Some typical values of the bandgap are 0.2 eV for As0.19P0.81 and 0.45 eV for PdPAs.